Laboratory data

SiC (P63mc, 4-layer polytype): Maximum solubility of vanadium in SiC, as V atoms per unit volume | experimental | value 3 10^17 cm-3